The accepted value for the band gap of La₂MnNiO₆ is about 1.4 eV.

How wide is the band gap in LaHfO₂N? It's approximately 3.35 eV.

For La₃Ir₃O₁₁, Eg = 0.06 eV.

LaRh₂As₂ has no band gap: it is a metal.

Consider LiLa₃GeS₇, which has a band gap of 3.02 eV.

The valence and conduction bands of CdLa₂S₄ are separated by 2.6 eV.

La₃NbO₇ has a 3.9 eV band gap.

LaIr₅ has no band gap: it is a metal.

LaAlO₃'s band gap is 5.6 eV.

La₂CoIrO₆ (Eg = 0.26 eV) is a narrow-gap material.